Laboratory data

[experimental] Na3AlS3 (P21/c): unit cell = 22.2 Å³ per atom
[experimental] Ni3.004Ge0.832Al0.164 (Pm-3m): unit cell = a = 3.57 Å